## Co2FeAl (Pm-3m, 298 K)
Measured results
formation enthalpy: -90 kJ/mol

## AuCd (Pm-3m)
Measured results
formation enthalpy: -38 kJ/mol